composition & method & linear thermal expansion coefficient [10⁻⁶/K] \\
\hline
Mo0.813V0.187 (Im-3m, 310 to 1273 K) & experiment & 6.7 \\
Sr0.97Ba0.03Al2Si2O8 (P21/c, monoclinic paracelsian-type, 300 to 1273 K) & experiment & 7.7 \\
GaSe (P-6m2, in the basal plane, 300 K) & experiment & 9.1 \\
AlNi (Pm-3m, polycrystal, 293 to 473 K) & experiment & 14 \\
BeO (P63mc, powder, along c, 293 to 793 K) & experiment & 7.3 \\
Co (P63/mmc, polycrystal, 298 K) & experiment & 13 \\
Mg2SiO4 (Fd-3m, 295 K) & experiment & 6.2 \\
AgCl (Fm-3m, 295 K) & experiment & 33 \\
CdSe (P63mc, in the basal plane, 300 K) & experiment & 4.1 \\
Cr2GeC (P63/mmc, powder, along c, 298 to 1073 K) & experiment & 18 \\
Co0.9Ni0.1Zr2 (I4/mcm, 303 to 573 K) & experiment & 9 \\
Nb3Ge (Pm-3n, 295 K) & experiment & 7 \\
Dy (P63/mmc, along c, 295 K) & experiment & 16 \\
Y (P63/mmc, polycrystal, 295 K) & experiment & 11 \\
As2O3 (Fd-3m, powder, 303 K) & experiment & 43 \\
PbMoO4 (I41/a, along c, 303 to 623 K) & experiment & 24 \\
InI (Cmcm, along b, 298 to 498 K) & experiment & 36 \\
UCoAl (P-62m, 300 K) & experiment & 13 \\
Co3V2O8 (Cmce, 295 K) & experiment & 7.5 \\
FeWO4 (P2/c, 298 K) & experiment & 8.3 \\
Ti5Si3 (P63/mcm, along c, 298 to 873 K) & experiment & 20 \\
NaCrSi2O6 (C2/c, along b, 297 to 873 K) & experiment & 9.5 \\
Th0.5Ce0.5O2 (Fm-3m, 293 to 1473 K) & experiment & 11 \\
HgCl (I4/mmm, in the basal plane, 300 to 450 K) & experiment & 67 \\
BeTe (F-43m, 300 K) & experiment & 7.7 \\
Zr0.923Y0.077O1.962 (P42/nmc, in the basal plane, 333 to 1173 K) & experiment & 9.3 \\
IrSi (Pnma, powder, along c, 298 to 1373 K) & experiment & -0.73 \\
Zr2CS (P63/mmc, polycrystal, 298 to 2273 K) & experiment & 8.8 \\
WB2 (P63/mmc, powder, along c, 300 K) & experiment & 4.2 \\
Ca3TaGa3Si2O14 (P321, in the basal plane, 295 to 1473 K) & experiment & 8.5 \\
BaCO3 (Pnma, powder, along b, 298 to 1067 K) & experiment & 6.3 \\
Mg3(BO3)2 (Pnnm, powder, 298 K) & experiment & 10 \\